Ti (Im-3m): Temperature of the structural transition of Ti from bcc (beta, stable above) to hcp (alpha, stable below), measured on cooling (uncertainty 6 K) | lab-measured | value 1152 K
MgB2 (P6/mmm): Approximate fall in the superconducting transition temperature of MgB2 when Cu replaces up to 3 mol% of the Mg (positive means lower than in undoped MgB2) | lab-measured | value 0.5 K
FePd3 (Pm-3m): Approximate temperature below which L12-ordered FePd3 with about 40% of its Pd replaced by Pt changes, rapidly but continuously on cooling, from a collinear ferromagnet to a canted two-sublattice (canted-ferrimagnetic) order of the Fe moments | lab-measured | value 140 K
Cr2CdS4 (Fd-3m): Approximate Curie temperature of the ferrimagnetic order reported for CdCr2S4 with 5 to 20% of the Cd replaced by Cu (Cd1-xCuxCr2S4, x = 0.05 to 0.2), the undoped crystal being ferromagnetic; the value itself, not a shift | lab-measured | value 90 K
VBO3 (R-3c): Curie temperature of VBO3, below which the V spins order parallel as a collinear ferromagnet (approximate value) | lab-measured | value 32 K
LaMnO3 (Pnma, polycrystal): Ferromagnetic Curie temperature with 15% of Mn replaced by Ni; undoped LaMnO3 in the same study orders as an A-type antiferromagnet at 134 K | lab-measured | value 157 K
CaTiO3 (I4/mcm, powder): Temperature above which Ca0.4Sr0.6TiO3 (60% of Ca replaced by Sr) has the tetragonal I4/mcm octahedral-tilt order, on heating from orthorhombic Pbcm; the transition spans 330–380 K | lab-measured | value 380 K
Mn3Ga (P63/mmc, film, 40 nm, (0001) face): Neel temperature (non-collinear triangular antiferromagnetic order) of a 40 nm (0001) film of hexagonal Mn3Ga, uncertainty 10 K; unchanged within error from the roughly 480 K known for the compound. One thickness only | lab-measured | value 485 K
TaSe2 (P-3m1): Ordering temperature of the commensurate (√13×√13) charge-density wave in bulk 1T-TaSe2, a first-order transition from the incommensurate CDW on cooling; the bulk reference for thinned flakes | lab-measured | value 473 K
Fe5Si3 (P63/mcm, polycrystal): Ferromagnetic Curie temperature of Fe5Si3 with 30% of its Fe replaced by Mn (367 K without Mn) | lab-measured | value 252 K
Sr2LiCoN2 (P42/mnm): Curie temperature, below which the Co moments order ferromagnetically (parallel), from the minimum in dχ/dT of the susceptibility measured in 0.1 T | lab-measured | value 44 K
CrB2 (P6/mmm): Antiferromagnetic Neel temperature of CrB2 grown from boron-deficient feed to vary the B vacancy content (nominal B/Cr = 1.90 as tabulated, end of ingot; actual vacancy content not measured). Stoichiometric feed gave 86.1 to 88.6 K, with no clear trend in boron content | lab-measured | value 88.3 K